Li2BaSnSe4 is a semiconductor. Its band gap is 2.18 eV.

Take the band gap of AgInSnSe4 to be around 0.94 eV.

Rubidium hexachlorostannate (Rb2SnCl6) is a wide-gap material. Its band gap is 4.42 eV.

The band gap in PbSnS2 amounts to 1.05 eV.